Consider Mg3(VO4)2, which has a forbidden gap of 3.85 eV. Cs2MgSn3Se8 is known to have a forbidden gap of 1.92 eV. Consider Mg3Sb1.4Bi0.6, which has a forbidden gap of 0.27 eV. The valence and conduction bands of Mg2SnS4 are separated by 2.05 eV.